The valence and conduction bands of GdPdBi are separated by around 0.08 eV.

YPd2Pb is a metal, with no forbidden gap.

For Rb2PdC2, $E_g$ = 2.77 eV.

For V3Pd, the forbidden gap is zero.

For palladium diphosphide (PdP2), $E_g$ = 0.65 eV.

Take the forbidden gap of yttrium palladium bismuthide to be approximately 0.1 eV.

The forbidden gap of AsPd2 is 0 eV, as it is metallic.

Bi2Pd(SeO3)4 is a semiconductor with a forbidden gap of about 2.06 eV.

CaPd2P2 is metallic, so its forbidden gap is 0 eV.

PdSn has a forbidden gap of 0 eV. It is a metal.